Zr₅Sb₃ is a metallic conductor, and has no band gap. ZrTiO₄ is known to have a band gap of 3.65 eV. The band gap of Zr₃Pb is 0 eV, as it is metallic. Zr₇₅Rh₂₅ has no band gap: it is a metal. NiZr₂ has no band gap: it is a metal. Ga₃Zr has a band gap of 0 eV. It is a metal. SiZr₃ is metallic, so its band gap is 0 eV. ZrMo₂ has a band gap of 0 eV. It is a metal. BaZr0.8Sn0.2O3 (Eg = 4.5 eV) is a wide-gap material. For Pd₂ZrIn, the band gap is zero.